Table 3. Band gap of some solids
Material	Eg (eV)
CuSe2Cl	1.45
CuBi(WO4)2	1.8
copper tungsten sulfide (Cu2WS4)	2.1
YCuTe2	0.6